Cs2SnI5.28Cl0.72
Forbidden gap: 1.38 eV

titanium(III) oxide chloride
Forbidden gap: 1.8 eV

potassium lead chloride
Forbidden gap: 4.79 eV

lead chlorofluoride
Forbidden gap: 5.2 eV

ZnFe4CoO8
Forbidden gap: 1.31 eV

cobalt triphosphide (CoP3)
Forbidden gap: 0.43 eV

dicobalt silicide
Forbidden gap: 0 eV

Co2Sc
Forbidden gap: 0 eV

UCo2
Forbidden gap: 0 eV

BaCoSO
Forbidden gap: 1.3 eV